HoB12 is a metal ($E_g$ = 0 eV). Ho is a metal ($E_g$ = 0 eV). Another example is HoFe0.5Cr0.5O3, with an energy gap of 1.94 eV. The valence and conduction bands of HoFeO3 are separated by around 2.07 eV. The energy gap in K2Hg3Sn2S8 amounts to about 2.4 eV. The conduction band of C4H19Cs19Hg7N4Se19 lies 2.1 eV above its valence band.